[experimental] YbTlCu4 (F-43m): unit cell = a = 7.155 Å
[experimental] V4GaS8 (R3m): unit cell = a = 6.799 Å, c = 16.782 Å, 17.23 Å³ per atom
[experimental] Na2ZnSi2O6 (Fdd2): unit cell = a = 7.12 Å, b = 21.503 Å, c = 7.4 Å, 12.87 Å³ per atom
[experimental] PbO (P4/nmm): unit cell = a = 3.975 Å, c = 5.023 Å, 19.84 Å³ per atom
[experimental] Rb2SnCl6 (Fm-3m, 105 K): unit cell = a = 10.02 Å
[experimental] CsBe2F5 (P4132): unit cell = a = 7.936 Å, 15.62 Å³ per atom
[experimental] NiS (P63/mmc, hexagonal NiAs type (alpha), 293 K): unit cell = a = 3.439 Å, c = 5.351 Å
[experimental] Bi2Ge0.6Si0.4O5 (Cmc21): unit cell = a = 15.508 Å, b = 5.488 Å, c = 5.376 Å
[experimental] Sr2TbReO6 (P21/c, powder): unit cell = b = 5.842 Å
[experimental] FeB4 (Pnnm, orthorhombic Pnnm): unit cell = a = 4.579 Å, b = 5.298 Å, c = 2.999 Å
[experimental] Li5SbS3I2 (Pnnm): unit cell = a = 10.436 Å, b = 13.508 Å, c = 7.53 Å, 24.13 Å³ per atom
[experimental] MgTePb2O6 (Fm-3m): unit cell = a = 7.984 Å, 12.72 Å³ per atom
[experimental] CrCuS2 (R3m, 300 K): unit cell = a = 3.481 Å, c = 18.697 Å, 16.35 Å³ per atom
[experimental] KSb (P21/c): unit cell = 37.39 Å³ per atom
[experimental] Si3N4 (Fd-3m, powder, cubic spinel (c-Si3N4), 0 K): unit cell = a = 7.732 Å
[experimental] MnB2 (P6/mmm, powder, 300 K): unit cell = a = 3.006 Å, c = 3.038 Å
[experimental] AgBiS2 (Fm-3m): unit cell = a = 5.667 Å
[experimental] NaCuHfS3 (Pnma, 173 K): unit cell = b = 3.691 Å
[experimental] Li0.2Zn0.8Ge1.2Ga0.8N3 (P63mc): unit cell = c = 5.169 Å
[experimental] Fe2.46Ni0.54P (I-4, 295 K): unit cell = a = 9.071 Å, c = 4.463 Å
[experimental] MgH14SO11 (P212121): unit cell = a = 6.857 Å, b = 11.868 Å, c = 11.996 Å, 9.04 Å³ per atom
[experimental] YOs4P12 (Im-3, powder): unit cell = a = 8.062 Å
[experimental] MnCoMo3O8 (P63mc, 298 K): unit cell = a = 5.784 Å, c = 10.079 Å
[experimental] Nb2As0.1S0.9C (P63/mmc, 293 K): unit cell = a = 3.295 Å, c = 11.563 Å
[experimental] CeRh2Sn2 (P4/nmm, polycrystal): unit cell = c = 10.561 Å
[experimental] CoH7C3NO7 (P212121, 293 K): unit cell = a = 7.684 Å, b = 7.755 Å, c = 13.02 Å, 10.21 Å³ per atom
[experimental] In0.8Ni0.2TaO3.9 (P2/c): unit cell = a = 4.806 Å
[experimental] C25H17AgN2O7 (P-1, 171 K): unit cell = 10.19 Å³ per atom
[experimental] InNi2 (P63/mmc): unit cell = a = 4.189 Å, c = 5.123 Å, 12.97 Å³ per atom
[experimental] C7H12Cl6N6O6 (C2, 295 K): unit cell = 12.30 Å³ per atom
[experimental] TbMn6Sn6 (P6/mmm, powder, HfFe6Ge6-type hexagonal, 300 K): unit cell = a = 5.533 Å, c = 9.023 Å
[experimental] Bi2Te3 (R-3m, powder): unit cell = a = 4.382 Å